For BaMoO4, Eg = 4.43 eV. Tb2Mo3Si4 has a band gap of 0 eV. It is a metal. Bi2Mo3O12 is a semiconductor with a band gap of approximately 2.88 eV. SmMo6S8 is a metal, with no band gap. The band gap of Mo6S8 is 0 eV, as it is metallic. Mo2Re is a metal (Eg = 0 eV). For AlMo3, the band gap is zero. NdMo6S8 has a band gap of 0 eV. It is a metal. AgLu(MoO4)2 has a 3.08 eV band gap. What is the band gap of Mo3Os? It has none, as it is a metal.